BaPtAs2 (Cmcm) | lab-measured | unit cell a = 4.66 Å, b = 17.119 Å, c = 4.608 Å
C4H5AgN4S2 (P-1, 293 K) | lab-measured | unit cell 13.21 Å³ per atom
Ca4Cl6O (P63mc, 173 K) | lab-measured | unit cell a = 9.033 Å
TbNiSn (Pnma, polycrystal) | lab-measured | unit cell c = 7.661 Å
Ca2PbO4 (Pbam) | lab-measured | unit cell a = 5.832 Å, b = 9.766 Å, c = 3.375 Å, 13.73 Å³ per atom
TaBiO4 (P-1) | lab-measured | unit cell b = 7.672 Å, c = 7.786 Å
Ce0.5La0.5AuGe (P63mc) | lab-measured | unit cell a = 4.46 Å, c = 8.047 Å
H6C2N2O (P212121, 130 K) | lab-measured | unit cell a = 5.042 Å, b = 8.016 Å, c = 9.284 Å, 8.53 Å³ per atom
H7C6NO2 (P21/c, 293 K) | lab-measured | unit cell 9.46 Å³ per atom
KSnF3 (P-1, 293 K) | lab-measured | unit cell 19.00 Å³ per atom
C12H7FO3 (P-1, 120 K) | lab-measured | unit cell 9.90 Å³ per atom
HgH2C2I2N (P-1, 293 K) | lab-measured | unit cell 22.31 Å³ per atom